Cr₃B₂ is a metal, with no band gap. Cr₅B₃ is a metallic conductor, and has no band gap. Vanadium diboride (VB₂) is metallic, so its band gap is 0 eV. Chromium diboride has a band gap of 0 eV. It is a metal.